Values from experiment

Experiment gives Nb3Co4B7 (Cmcm) a unit cell of a = 3.202 Å, b = 18.432 Å, c = 8.917 Å, 9.40 Å³ per atom.

Experiment gives TiN (Fm-3m) a unit cell of a = 4.244 Å, 9.56 Å³ per atom.

Experiments find that ThC (Fm-3m) has a unit cell of a = 5.806 Å, 24.46 Å³ per atom.

Experiments find that Zn0.99Mn0.01In2Se4 (I-42m) has a unit cell of a = 5.719 Å, c = 11.514 Å.

Experiments find that BH12C6NO6 (C2221, 293 K) has a unit cell of a = 9.325 Å, b = 11.948 Å, c = 8.558 Å, 9.17 Å³ per atom.

Experiments find that Sn (Fd-3m, diamond cubic (alpha)) has a unit cell of a = 6.493 Å.

Experiments find that LaBN2 (P-1) has a unit cell of a = 6.613 Å, b = 6.87 Å, c = 7.798 Å.

Experiment gives U2Ru2Sn (P4/mbm) a unit cell of c = 3.558 Å.

Experiments find that Ti7Cl16 (Pnnm) has a unit cell of a = 9.987 Å, b = 14.421 Å, c = 6.89 Å, 21.57 Å³ per atom.

Experiment gives CsNb3P3O15 (Pnnm) a unit cell of a = 13.445 Å, b = 14.811 Å, c = 6.442 Å, 14.58 Å³ per atom.

Experiment gives NdTe3 (Ama2) a unit cell of a = 4.363 Å, b = 25.851 Å, c = 4.347 Å, 30.64 Å³ per atom.

Experiments find that Nd2FeCoO6 (Pnma) has a unit cell of a = 5.468 Å, b = 7.675 Å, c = 5.413 Å.

Experiment gives NbCoTe2 (P21/c, 298 K) a unit cell of 22.37 Å³ per atom.

Experiments find that C7H15ClN2O4 (P1, 293 K) has a unit cell of 8.63 Å³ per atom.

Experiment gives Fe2(SO4)3 (R-3, powder) a unit cell of a = 8.232 Å, c = 22.17 Å.

Experiment gives Ce5In4Pt2 (Pbam, 291 K) a unit cell of a = 8.209 Å, b = 18.579 Å, c = 3.819 Å, 26.47 Å³ per atom.

Experiment gives Ce2Ga12Cu (P4/nbm, 298 K) a unit cell of a = 6.108 Å, c = 15.375 Å, 19.12 Å³ per atom.

Experiment gives AgSe3I (Pmna) a unit cell of a = 14.935 Å, b = 4.589 Å, c = 8.254 Å, 28.29 Å³ per atom.

Experiments find that C16H18Cl2HgN2O (Pc, 293 K) has a unit cell of a = 15.246 Å, b = 7.588 Å, c = 16.816 Å.

Experiments find that BaWO4 (I41/a) has a unit cell of a = 5.61 Å, c = 12.71 Å.

Experiments find that KCa10V7O28 (R3c) has a unit cell of a = 10.83 Å, c = 37.86 Å, 13.93 Å³ per atom.

Experiments find that HoNi2B2 (C2/c) has a unit cell of 12.08 Å³ per atom.

Experiment gives Y0.62La0.38 (P63/mmc) a unit cell of a = 3.693 Å, c = 5.863 Å.

Experiments find that EuGaSn (P63/mmc, 292 K) has a unit cell of a = 4.524 Å, c = 18.067 Å, 26.69 Å³ per atom.